According to lab measurements, CO2 (Pa-3, 80 K) has a transverse speed of sound of 1.65 km/s.

In the laboratory, ZnSb (Pbca, polycrystal, 295 K) shows a transverse speed of sound of 2.206 km/s.